Silver(I) sulfite ($E_g$ = 3.31 eV) is a wide-gap material. The band gap of AgBiSeO is about 0.95 eV.